With a bandgap of 0.7 eV, InAs0.66P0.34 is a semiconductor. La4As3 has a bandgap of 0 eV. It is a metal. What is the bandgap of Hg3AsS4Br? It is about 2.43 eV. IrAs2 is a semiconductor. Its bandgap is about 1.0 eV. For V2AsC, the bandgap is zero. The bandgap in Ba2AsSbSe5 amounts to approximately 1.43 eV. CaRbFe4As4 has no bandgap: it is a metal. The conduction band of Ba2As2Se5 lies 1.45 eV above its valence band. TiAs has a bandgap of 0 eV. It is a metal. How wide is the bandgap in PtAs2? It's about 0.5 eV.